Measured properties

In the laboratory, HgH4C4(NBr)2 (P21/m) shows a unit cell of a = 3.941 Å, b = 13.478 Å, c = 7.466 Å.

In the laboratory, PrBr3 (P63/m) shows a unit cell of a = 7.886 Å, c = 4.395 Å, 29.59 Å³ per atom.

In the laboratory, Ta2Tl2P7HO24 (P21/m) shows a unit cell of 14.17 Å³ per atom.

According to lab measurements, Co0.06Pt0.94 (Fm-3m, nanostructure) has a unit cell of a = 3.902 Å.

In the laboratory, La0.48Y0.52H3 (Fm-3m) shows a unit cell of a = 5.485 Å.

In the laboratory, SnO (P4/nmm) shows a unit cell of a = 3.799 Å, c = 4.841 Å, 17.46 Å³ per atom.

According to lab measurements, KPrTe2 (R-3m) has a unit cell of a = 4.597 Å.

In the laboratory, MnCu(SeO3)2 (Pnma, 295 K) shows a unit cell of a = 6.004 Å, b = 7.658 Å, c = 5.195 Å.

In the laboratory, C7H6BrN3O (P-1, 293 K) shows a unit cell of 11.09 Å³ per atom.

In the laboratory, PrPO4 (P21/c, powder) shows a unit cell of b = 6.988 Å.

In the laboratory, SmFeAsO (P4/nmm, powder, 293 K) shows a unit cell of a = 3.947 Å, c = 8.496 Å.

In the laboratory, Sr13B6N12H8 (P63/m, powder, hexagonal nitridoborate hydride, 298 K) shows a unit cell of a = 13.68 Å, c = 3.885 Å.

According to lab measurements, MnSeO4 (Pnma) has a unit cell of a = 9.219 Å, b = 7.027 Å, c = 4.96 Å, 13.39 Å³ per atom.

According to lab measurements, Tb4SiBr6 (Pbam, 293 K) has a unit cell of a = 13.061 Å, b = 13.859 Å, c = 4.041 Å, 33.25 Å³ per atom.

According to lab measurements, Na5H7(Se2O9)2 (P-1) has a unit cell of b = 7.254 Å.

In the laboratory, Ge0.927Sn0.073 (Fd-3m, 27 nm, 295 K) shows a unit cell of a = 5.719 Å.

According to lab measurements, KMo5O13 (Cmcm, 293 K) has a unit cell of a = 6.603 Å, b = 8.955 Å, c = 16.844 Å, 13.10 Å³ per atom.

In the laboratory, UAlRh (P-62m) shows a unit cell of a = 6.981 Å, c = 4.006 Å, 18.79 Å³ per atom.

According to lab measurements, H7C5O4F (P21/c, 120 K) has a unit cell of 9.04 Å³ per atom.

According to lab measurements, BaTm2NiO5 (Immm) has a unit cell of a = 3.752 Å, b = 5.723 Å, c = 11.244 Å, 13.41 Å³ per atom.

According to lab measurements, Ba2Ge (Pnma) has a unit cell of a = 8.38 Å, b = 5.48 Å, c = 10.04 Å.

In the laboratory, C3H2ON (P-1, 100 K) shows a unit cell of 10.42 Å³ per atom.

According to lab measurements, TaFe1.14Te3 (P21/m, 300 K) has a unit cell of a = 7.417 Å, b = 3.633 Å, c = 9.974 Å.

In the laboratory, Y3CoGaS7 (P63, powder) shows a unit cell of a = 9.547 Å.